C22H14 (P-1) has a 1.78 eV band gap.

Another example is SiHO0.14, with a band gap of 2.47 eV.

How wide is the band gap in NaH3(SeO3)2? It's about 4.95 eV.

C8H22N2O20 is known to have a band gap of about 4.01 eV.

Ba1.764H2.529I and K2HC3N3O3 have band gaps of 3.1 and 4.94 eV, respectively.